Laboratory data

formula & method & highest zone-centre phonon [cm⁻¹] \\
\hline
N2 (Pa-3) & experiment & 2328 \\
SnWO4 (P213) & experiment & 955.8 \\
GaN (F-43m) & experiment & 552 \\
RhTeCl (C2/m, powder, 295 K) & experiment & 252 \\
Nd2CuO4 (I4/mmm, 300 K) & experiment & 510 \\
Na2S5 (Pnma, powder) & experiment & 488 \\
CoFe2O4 (Fd-3m, powder, cubic inverse spinel) & experiment & 682 \\
Li2CN2 (I4/mmm, powder) & experiment & 2035 \\
Ca4CN4 (Pnma, powder) & experiment & 1986 \\
Ca2CuO2Cl2 (I4/mmm, powder) & experiment & 612.4 \\
CoSi (P213, B20 cubic, 40 K) & experiment & 423.4 \\
Sb (R-3m, A7 (Sb-I), 300 K) & experiment & 149.8 \\
TaCu3S4 (P-43m, nanostructure) & experiment & 413 \\
K2WO4 (C2/m, powder) & experiment & 927 \\
LiInS2 (Pna21) & experiment & 400.4 \\
Mg2As1.8P0.2O7 (C2/m) & experiment & 1190 \\
ZnCr2O4 (Fd-3m, cubic spinel, 300 K) & experiment & 688 \\
HfS2 (P-3m1, 1T, 300 K) & experiment & 340.2 \\
GeP (C2/m) & experiment & 375 \\
SrTiO3 (Pm-3m, cubic perovskite) & experiment & 546 \\
Cu3SbS4 (I-42m, film) & experiment & 344 \\
CdCr2S4 (Fd-3m, cubic spinel) & experiment & 396 \\
CaB6 (Pm-3m, 13 K) & experiment & 1291 \\
K2ReH9 (P-62m, powder) & experiment & 1994 \\